The gap is 0.95 eV for Ba2FeSbS5, 2.15 eV for BaPd(SeO3)2, 2.2 eV for Ag2BaSiS4 and 0 eV for Be5Os.